Table 8. Bandgap of some solids
Material	Eg (eV)
InMo3Se3	0
indium(III) fluoride	8.2
CeIrIn5	0
Hg3In2Te6	0.72
Cu3Cd2In3S8	1.43
Li3InP2	1.99